The gap is 4.43 eV for BaMoO4, 4.4 eV for Rb2Ba(MoO4)2, 3.6 eV for La2Mo3O12 and 1.0 eV for MoTe2.